composition & method & value [fraction of Ce replaced by Lu] \\
\hline
CeO2 (Fm-3m, powder): Largest Lu content x at which Ce(1-x)Lu(x)O(2-x/2) fired in air at 1373 K stays a single fluorite phase at room temperature; with more Lu a cubic sesquioxide-type phase separates out & experiment & 0.4 \\